Laboratory data

| composition | band gap [eV], measured |
|---|---|
| ZrS3 (P21/m, nanostructure, monoclinic, diffuse reflectance UV-vis) | 2.02 |
| LiVO3 (C2/c, powder, diffuse reflectance (Kubelka-Munk) absorption onset, 295 K) | 3.1 |
| Rb2TiCu2S4 (P42/mcm, optical absorption) | 2.19 |
| Ba3In2O5Cu2S1.5Se0.5 (I4/mmm, diffuse reflectance) | 1.65 |
| Zn0.92Sn0.08S (F-43m, film, optical spectra) | 3.57 |
| Ca2CdTeO6 (P21/c, powder, diffuse reflectance) | 3.9 |
| PbBiO2Br (I4/mmm, absorption edge in diffuse reflectance at ambient pressure) | 2.3 |
| La2CuSbS5 (Ima2) | 2.06 |
| Na2CaV4O12 (P4/nbm, powder) | 2.92 |
| ZnIn2S4 (P63mc, powder, hexagonal, UV-vis diffuse reflectance) | 2.4 |
| BaSnO3 (Pm-3m, cubic perovskite, optical absorption, 300 K) | 2.99 |
| Zn0.97Y0.03O (P63mc, film, optical absorption edge) | 3.24 |
| Ti2O3 (R-3c, corundum, earlier experiment) | 0.1 |
| HfS3 (P21/m, monoclinic P2_1/m, UV-VIS absorption) | 2.45 |
| BaNbNO2 (Pm-3m) | 1.7 |
| W0.847Nb0.153O3 (P6/mmm, nanostructure, UV-vis diffuse reflectance) | 3.18 |
| Na3Bi (P63/mmc, few layer, 2 layers, bilayer (two triple layers), (001) oriented, scanning tunnelling spectroscopy, 5 K) | 0.41 |
| InGaCu2(SeS)2 (I-42d, optical absorption, 295 K) | 1.56 |
| SnGe7 (Fd-3m, photoluminescence peak, 295 K) | 0.46 |
| CsPbBr2.1Cl0.9 (Pnma, diffuse reflectance) | 2.47 |
| BiBr (C2/m, scanning tunnelling spectroscopy away from step edges, 4.2 K) | 0.26 |
| YbS (Fm-3m) | 1.3 |
| VO2 (P21/c, monoclinic M1) | 0.6 |
| Pb0.54Sn0.46Te (Fm-3m, film, rocksalt, infrared magneto-optical absorption, 4.2 K) | 0.03 |
| Ba3In2Cu2S2O5 (I4/mmm, powder, diffuse reflectance) | 1.77 |
| YbV2BiO8 (I41/amd, diffuse reflectance) | 2.6 |
| Li3AlP2 (Cmce, powder, UV-Vis reflectance) | 2.45 |
| GeTe (R3m, film, rhombohedral (trigonal ferroelectric), 300 K) | 0.61 |
| Sr2InO3CuSe (P4/nmm, powder, diffuse reflectance) | 1.88 |
| CaTa4O11 (P6322, powder) | 4.4 |
| Tl2SnHgSe4 (I-42m) | 1.26 |
| CaCe2S4 (I-43d, diffuse reflectance) | 2.15 |